Band gap
- Gd4Ti(SeO)4: 0.38 eV
- sodium niobium oxide: 3.4 eV